SbF3
Band gap: 4.3 eV

LaSF
Band gap: 2.8 eV

CsIO2F2
Band gap: 4.5 eV

C28H20F4N6
Band gap: 0.81 eV